Ba₂MgMoO₆ has an energy gap of about 2.7 eV.

The energy gap of Ag₂BaSiSe₄ is 1.83 eV.

Ba₂AlSbS₅ possesses an energy gap of around 2.57 eV.

The valence and conduction bands of BaZrS₃ are separated by around 1.81 eV.

$E_g$(BaAu₂S₂) = 2.49 eV.

Ag₂BaGeSe₄ is a semiconductor whose energy gap is approximately 1.57 eV.